{"formula": "Bi0.5Na0.5Ti0.6Zr0.4O3 (R3c, 295 K)", "source": "experimental", "unit cell": "a = 5.6 Å, c = 13.72 Å"}
{"formula": "SmNi0.78Bi2.08 (P4/nmm, 295 K)", "source": "experimental", "unit cell": "a = 4.5 Å, c = 9.42 Å"}
{"formula": "CaPd2 (Fd-3m, powder)", "source": "experimental", "unit cell": "a = 7.65 Å"}
{"formula": "Cr(B3H8)2 (P-1, 193 K)", "source": "experimental", "unit cell": "a = 4.39 Å, b = 5.69 Å, c = 9.02 Å"}
{"formula": "Gd2Co7 (R-3m)", "source": "experimental", "unit cell": "a = 5.02 Å, c = 36.32 Å, 14.7 Å³ per atom"}
{"formula": "VNi2 (Immm)", "source": "experimental", "unit cell": "a = 2.56 Å, b = 3.55 Å, c = 7.64 Å, 11.6 Å³ per atom"}
{"formula": "VC0.85N0.15 (Fm-3m)", "source": "experimental", "unit cell": "a = 4.16 Å"}
{"formula": "BaBrF (P4/nmm)", "source": "experimental", "unit cell": "a = 4.51 Å"}
{"formula": "Cs2NaCrF6 (R-3m)", "source": "experimental", "unit cell": "a = 6.24 Å, c = 30 Å, 16.9 Å³ per atom"}
{"formula": "In0.708Pd0.808Au0.484 (Pm-3m)", "source": "experimental", "unit cell": "a = 3.24 Å"}
{"formula": "In1.9Yb0.1O3 (Ia-3, doped, cubic bixbyite)", "source": "experimental", "unit cell": "a = 10.12 Å"}
{"formula": "C10H8Cl2CuN2 (C2/c, 293 K)", "source": "experimental", "unit cell": "11.1 Å³ per atom"}
{"formula": "K3Cu8S6 (C2/m)", "source": "experimental", "unit cell": "18.7 Å³ per atom"}
{"formula": "Sr1.6Ba0.4CoO2Cu2S2 (I4/mmm, 298 K)", "source": "experimental", "unit cell": "a = 4.01 Å, c = 17.93 Å"}
{"formula": "Co0.75Ni0.25 (Fm-3m, face-centred cubic disordered solid solution, 300 K)", "source": "experimental", "unit cell": "a = 3.53 Å"}
{"formula": "Rb3Sb2Br9 (P-3m1)", "source": "experimental", "unit cell": "a = 7.94 Å, c = 9.72 Å, 37.9 Å³ per atom"}